The conduction band of Ga0.51In0.49P lies 1.9 eV above its valence band. How wide is the band gap in GaInP2? It's 1.9 eV. The accepted value for the band gap of Ga1.2In0.8O3 is 3.82 eV. Consider Al0.2Ga0.8Sb, which has a band gap of 0.94 eV.